compound, source, value [K]
"Fe (Fm-3m, film, (100) face): Approximate ordering temperature of the spin-spiral order in fcc Fe(001) films 5 to 11 monolayers thick on Cu(001), beneath a ferromagnetic top bilayer; films below 4 monolayers are ferromagnetic instead", experimental, 200